Band gap
- GdBi2ClO4: 2.34 eV
- Sr2ZnO2Cl2: 3.66 eV
- Hg7InS6Cl5: 2.54 eV
- Bi3O4Cl: 2.8 eV
- copper monochloride (CuCl): 3.4 eV
- cesium sodium iron chloride (Cs2NaFeCl6): 2.07 eV